Reported measurements

compound, source, value [meV/% strain]
"GaSe (P-6m2, 298 K): Shift of the band-edge photoluminescence peak per 1% of biaxial strain in the (0001) plane, with strain = (exx+eyy)/2 and tension positive; the negative sign means tension lowers the gap", measured, -275.4